The gap is 0 eV for GeIrLa, 0 eV for AlLa, 0 eV for CoLa3, 0 eV for LaMg2, 0 eV for LaPt3Si and 3.02 eV for LiLa3GeS7.